The conduction band of EuZn2Sb2 lies 0.45 eV above its valence band.

Sn2SbS1.8Se0.2I3's energy gap is 1.6 eV.